The conduction band of Nb0.78Ta0.22CuO3 lies 1.97 eV above its valence band.

NbBr5 exhibits a band gap of 2.0 eV.

How wide is the band gap in Nb3Br8? It's 0.37 eV.

Another example is GdNbO4, with a band gap of 4.93 eV.

NbPtGe is a metal ($E_g$ = 0 eV).

Nb3Al2N is a metallic conductor, and has no band gap.

NbRe is a metal, with no band gap.

The valence and conduction bands of AgNb0.35Ta0.65O3 are separated by 3.0 eV.

What is the band gap of Ba2YNbO6? It is 3.8 eV.

Consider Na0.5Bi2.5Nb2O9, which has a band gap of about 3.46 eV.